The band gap of Ca5C60 is 0 eV, as it is metallic.

For CaMnBi2, the band gap is zero.

Ca6SiGeO2 is known to have a band gap of 0.84 eV.

It takes around 4.63 eV to lift an electron across the band gap of CaAl2S4.

CaRbFe4As4 is a metal (Eg = 0 eV).

Ca2NiOsO6 exhibits a band gap of approximately 0.33 eV.